What is the gap of Rb2SnCl6? It is 4.42 eV. RbSn2Br5 is a wide-gap material whose gap is 3.08 eV. Rb2TeI6 is characterized by a gap of approximately 1.43 eV. RbH is a wide-gap material. Its gap is 4.91 eV. Another example is RbBiS2, with a gap of 1.36 eV. E_g(RbIO3) = 4.0 eV.